| Crystal | Energy gap (eV) |
|---|---|
| In3As1.989P1.011 | 0.7 |
| LaZn3P3 | 0.4 |
| La6Ni6P17 | 0 |
| Rb6(PS5)(P2S10) | 2.3 |